| Crystal | Forbidden gap (eV) |
|---|---|
| Pb₅Sb₈S₁₇ | 1.5 |
| U₂Pd₂In | 0 |
| palladium(II) selenide (PdSe) | 0.2 |
| YbPd₂Sn | 0 |